Reported measurements

LiGaO2 (R-3m, powder, 1273 K): Pressure at which the R-3m (alpha) phase of LiGaO2 was prepared from the ambient orthorhombic Pna21 (beta) phase at 1000 °C; R-3m is the high-pressure phase (a synthesis condition, so an upper bound on the equilibrium transition pressure) | experimental | value 7 GPa
LiIO3 (P63, 295 K): Zero-pressure bulk modulus B0 = -V dP/dV of α-LiIO3, from the decrease of its cell volume with pressure up to 23.0 GPa at room temperature (fitted together with B0' = 3.787) | experimental | value 39.2 GPa
LuVO4 (I41/a): Pressure above which the Raman spectrum of scheelite-type LuVO4 shows subtle changes on compression, tentatively assigned to a reversible transition to the fergusonite structure | experimental | value 16 GPa
NbP (I41md): Approximate hydrostatic pressure at which the A1 and upper B1 Raman modes of NbP (377 and 391 cm-1 at zero pressure), which both harden under compression, change their slope dω/dP at room temperature; no structural change, attributed to a Lifshitz transition | experimental | value 9 GPa
BaH2 (Pnma, powder, orthorhombic cotunnite-type to hexagonal Ni2In-type, 300 K): cotunnite to Ni2In-type transition at room temperature | experimental | value 2.5 GPa
CeO2 (Fm-3m, powder, cubic fluorite to orthorhombic): onset of fluorite to orthorhombic coexistence region | experimental | value 35.6 GPa
BeTe (F-43m): Pressure of the reversible first-order transition of BeTe from the zinc-blende (B3) to the NiAs (B8) structure under compression (uncertainty ±5 GPa) | experimental | value 35 GPa
CaSi2 (R-3m, 6-layer polytype, 295 K): Pressure at which rhombohedral (R-3m) CaSi2, compressed at room temperature, is found in the trigonal P-3m1 structure with simple AA stacking of Ca and buckled Si layers | experimental | value 7.6 GPa
SiNi (Pnma, powder): Equilibrium pressure at which MnP-type (Pnma) NiSi transforms on compression to the distorted CuTi-type (Pmmn) structure, extrapolated to 0 K from the phase boundary measured at high temperature with slope dP/dT = +3 MPa/K (uncertainty 1 GPa) | experimental | value 9.5 GPa
Se (R-3m, powder, 295 K): Approximate transition pressure at which beta-Po-type Se (Se-V) forms from modulated monoclinic Se-IV, on compression at room temperature (gradual, between 70 and 90 GPa) | experimental | value 80 GPa
SiNi (P213, powder): Room-temperature zero-pressure bulk modulus of NiSi in the MnP-type Pnma phase, Birch-Murnaghan fit with K0' fixed at 4 (the P213 phase has 161 GPa with K0' = 5.6) | experimental | value 165 GPa
Fe2TiO4 (Fd-3m, powder, cubic inverse spinel to tetragonal, 300 K): onset of cubic Fd-3m to tetragonal I41/amd | experimental | value 8 GPa